Measured properties

NaCN (Pmmn): Lowest NaCN fraction on the Na-rich side of NaCN-KCN mixed crystals at which antiferroelectric CN order is still detected on cooling (up to 14% of Na replaced by K); with more K the CN orientations freeze into a glass by measurement -> value 0.86 mole fraction of NaCN